{"formula": "GdB6 (Pm-3m)", "source": "experimental", "Vickers hardness [GPa]": 18.1}